rubidium hexaiodotellurate(IV) (Rb₂TeI₆)
Bandgap: 1.43 eV

trimanganese tellurate (Mn₃TeO₆)
Bandgap: 2.6 eV

CuIn₅Te₈
Bandgap: 0.94 eV

ruthenium ditelluride (RuTe₂)
Bandgap: 0.25 eV

Cd0.9482Zn0.0518Te
Bandgap: 1.54 eV

BiPdTe
Bandgap: 0 eV

Pb0.93Sn0.07Te
Bandgap: 0.16 eV

RuSbTe
Bandgap: 0.5 eV

GST (Ge₂Sb₂Te₅)
Bandgap: 0.5 eV

tetraindium tritelluride
Bandgap: 0.48 eV